Hg4BiS2Cl5 has a 2.52 eV band gap. The band gap of Bi3Ni is 0 eV, as it is metallic. Bi4Rh is metallic, so its band gap is 0 eV. LiTa3(Bi2O7)2 has a 3.5 eV band gap. LaBi2ClO4 has a wider band gap (2.79 eV) than RbBiS2 (1.36 eV). How wide is the band gap in thallium bismuth disulfide? It's about 0.4 eV. The accepted value for the band gap of Ba2LaBiO6 is approximately 1.6 eV. For Bi2W2O9, the band gap is about 3.0 eV. KBiS2 (alloy) is a semiconductor. Its band gap is 1.23 eV.